The band gap of Ba2Cd2Cu2S5 is 2.21 eV.

CsCdBr3 is a wide-gap material with a band gap of approximately 4.1 eV.

Consider Cd0.97Be0.03Te, which has a band gap of approximately 1.61 eV.

Consider KAgCdS2, which has a band gap of 1.92 eV.

Cd5Te4Se is a semiconductor whose band gap is 1.43 eV.

Take the band gap of Cd0.9766Zn0.0234Te to be around 1.51 eV.